$E_g$(P2Pd3S8) = 2.12 eV. Na3InP2's band gap is approximately 1.37 eV. Consider Cd4P2Cl3, which has a band gap of about 2.21 eV. Li3GaP2 ($E_g$ = 2.18 eV) is a semiconductor. The band gap of LaPt3P is 0 eV, as it is metallic. RbPAuSe3 has a 1.95 eV band gap.